Table 8. Band gap of some solids
Material	Eg (eV)
Cu0.68Ga0.64Ge0.35S2	2.3
SrPdGe₃	0
Eu₂MnGe₂S₆O	2.34
Mn₅Ge₃	0
Ti₅Ge₃	0
Cu₂BaGeSe₄	1.88